La4Sb3 is a metal (Eg = 0 eV).

LaH3 is a semiconductor with a gap of 1.87 eV.

What is the gap of LaCoGe3? It has none, as it is a metal.

LaBiSSeO is a semiconductor. Its gap is 0.5 eV.

What is the gap of LaTl3? It has none, as it is a metal.

LaOBiS2's gap is 1.0 eV.

It takes 9.7 eV to lift an electron across the gap of LaF3.

LaRh3Si2 has a gap of 0 eV. It is a metal.

The gap of LaGe2 is 0 eV, as it is metallic.

LaTa3O9 exhibits a gap of around 3.87 eV.